The band gap in Cd0.9716Zn0.0284Te amounts to around 1.53 eV.

For PdSbTe, the band gap is zero.

Cd0.877Zn0.123Te exhibits a band gap of 1.58 eV.

$E_g$(La2TeO6) = 4.3 eV.